Cs2MnP2Se6 is a semiconductor. Its band gap is 2.19 eV. Cs2SnCl6 possesses a band gap of 3.9 eV. For CsPb2Cl0.93Br4.07, the band gap is 3.88 eV. Take the band gap of Cs3Bi0.4Sb1.6Br9 to be approximately 2.47 eV. CsTaN2 has a wider band gap (2.2 eV) than CsCuBr3 (1.8 eV).